LaNiC2
Band gap: 0 eV

SrC6
Band gap: 0 eV

C5H6ClN3O2
Band gap: 2.87 eV

Ti2InC
Band gap: 0 eV